Task: give the experimental result for C4H2K3N4O3OsS (P-1, 293 K).
Answer: unit cell 15.71 Å³ per atom

Task: give the experimental result for WO3 (P4/ncc).
Answer: unit cell a = 5.288 Å, c = 7.863 Å, 13.74 Å³ per atom

Task: give the experimental result for CeRh6Si4 (P-6m2).
Answer: unit cell c = 3.782 Å

Task: give the experimental result for Rb3CoO2 (Pnma).
Answer: unit cell a = 12.349 Å, b = 7.665 Å, c = 6.225 Å, 24.55 Å³ per atom